The gap is 0 eV for Mo5SiB2, 2.34 eV for Ce2SiS5, 0.26 eV for CaMgSi, 0 eV for GdSi2, 2.04 eV for Cu1.97Zn0.98Ge0.09Si0.93Se4 and 0.74 eV for Si0.096Ge0.882Sn0.022.